The accepted value for the gap of ScV0.3P0.7O4 is about 3.94 eV. V₅Si₃ has no gap: it is a metal.